Ho2S3 possesses a band gap of 2.58 eV.

Cu3Cd2In3S8 has a wider band gap (1.43 eV) than Ag3SI (β) (1.11 eV).

For HfS1.6Se0.4, the band gap is around 1.73 eV.